| Material | Band-gap energy (eV) |
|---|---|
| Ge0.8Si0.2 | 0.86 |
| Mg2Ge0.4Si0.6 | 0.75 |